Li0.02Mg0.99Zr0.99N2
Bandgap: 2.0 eV

dimolybdenum nitride (Mo₂N)
Bandgap: 0 eV

BaMg₃SiN₄
Bandgap: 4.0 eV

LaN₅Si₃
Bandgap: 4.5 eV

Sr3.00N0.92O0.060Sb1.00
Bandgap: 1.15 eV

yttrium mononitride (YN)
Bandgap: 1.5 eV

Na₃BiO₄
Bandgap: 2.61 eV

NaBiMoWO₈
Bandgap: 3.24 eV

Na₂Ta₄O₁₁
Bandgap: 4.3 eV

NaSnAsS₄
Bandgap: 2.17 eV